EuNi2As2 (I4/mmm, tetragonal ThCr2Si2 type, 2 K) by measurement -> unit cell a = 4.101 Å, c = 10.047 Å
KThCuS3 (Cmcm) by measurement -> unit cell a = 4.076 Å, b = 13.864 Å, c = 10.541 Å
Ca0.9988Sr0.0012CO3 (Pnma) by measurement -> unit cell b = 4.962 Å
Mg0.9Co0.1O (Fm-3m) by measurement -> unit cell a = 4.217 Å
SnMo6Cl14 (Pn-3, 293 K) by measurement -> unit cell a = 12.952 Å, 25.87 Å³ per atom
PrBi2BrO4 (P4/mmm) by measurement -> unit cell a = 3.938 Å, c = 9.231 Å, 17.89 Å³ per atom
Sn0.97Co0.03O2 (P42/mnm, nanostructure) by measurement -> unit cell a = 4.737 Å, c = 3.19 Å
C10H16N2O8Pd (P1, 200 K) by measurement -> unit cell a = 4.886 Å, b = 5.16 Å, c = 13.365 Å
LaNi5 (P6/mmm) by measurement -> unit cell c = 3.98 Å
ScAg(PSe3)2 (P-31c, powder, 298 K) by measurement -> unit cell a = 6.463 Å, c = 13.349 Å
W0.94Mo0.06B2 (P63/mmc) by measurement -> unit cell a = 2.987 Å, c = 13.892 Å
CaHI (P4/nmm, powder) by measurement -> unit cell c = 8.849 Å
Co(PdSe)2 (Ibam, 295 K) by measurement -> unit cell a = 5.993 Å, b = 10.493 Å, c = 5.003 Å
Ce2(Zn2Ge)3 (P-62m) by measurement -> unit cell a = 7.677 Å, c = 4.116 Å
NaFeF3 (Pnma, powder, 2 K) by measurement -> unit cell a = 5.626 Å, b = 7.877 Å, c = 5.456 Å
Sr2ScO3FeP (P4/nmm, powder, tetragonal layered oxypnictide, 300 K) by measurement -> unit cell a = 4.015 Å, c = 15.551 Å
BaAu2 (P6/mmm) by measurement -> unit cell a = 4.804 Å, c = 4.119 Å, 27.44 Å³ per atom
Fe(ReO4)2 (P-3m1, 295 K) by measurement -> unit cell c = 6.126 Å
H4C6BrNO2 (P21/c, 150 K) by measurement -> unit cell 11.79 Å³ per atom
YCd (Pm-3m) by measurement -> unit cell a = 3.719 Å, 25.72 Å³ per atom
La5Sn4 (Pnma) by measurement -> unit cell a = 8.448 Å, b = 16.26 Å, c = 8.604 Å, 32.83 Å³ per atom
H2CN2 (P21/c, 200 K) by measurement -> unit cell 10.72 Å³ per atom
ThPtSi (I41md, polycrystal) by measurement -> unit cell a = 4.154 Å, c = 14.582 Å
Sr2CeIrO6 (P21/c) by measurement -> unit cell 14.07 Å³ per atom